Tl2ZnI4 (P21) was studied experimentally, and its unit cell equals 38.7 Å³ per atom.
As measured, C18H13N3O3 (P21/c, 293 K) is found to have a unit cell of b = 6.49 Å.
As measured, LaMnO3 (R-3c) is found to have a unit cell of a = 5.53 Å, c = 13.36 Å, 11.8 Å³ per atom.
La0.9Y0.1TaO2N (Imma, orthorhombic perovskite, Imma setting) was studied experimentally, and its unit cell equals a = 5.71 Å, b = 8.06 Å, c = 5.73 Å.
As measured, FeRh (Pm-3m, 295 K) is found to have a unit cell of a = 2.99 Å.
SrCo1.2Ni0.8As2 (I4/mmm) was studied experimentally, and its unit cell equals a = 4.03 Å, c = 11.18 Å.
As measured, NdH2ClO2 (P21/m) is found to have a unit cell of 12.6 Å³ per atom.
As measured, Ti (P6/mmm, 300 K) is found to have a unit cell of a = 4.62 Å, c = 2.83 Å.
As measured, EuFe2P2 (I4/mmm, 300 K) is found to have a unit cell of a = 3.82 Å, c = 11.25 Å.
ReCl4 (P2/c) was studied experimentally, and its unit cell equals a = 6.36 Å, b = 6.27 Å, c = 12.16 Å.
As measured, La3InCoS7 (P63, 173 K) is found to have a unit cell of a = 10.13 Å, c = 6.28 Å, 23.2 Å³ per atom.
TbRu2PC (Cmcm) was studied experimentally, and its unit cell equals a = 3.78 Å.